For PtSbS, the band gap is zero. Take the band gap of Ga0.917In0.083As0.079Sb0.921 to be about 0.62 eV. Ca2InSbO6 has a wider band gap (4.5 eV) than InAs0.4Sb0.6 (0.1 eV). The band gap of OsSbS is about 1.2 eV. Take the band gap of Sm4GaSbS9 to be 2.23 eV.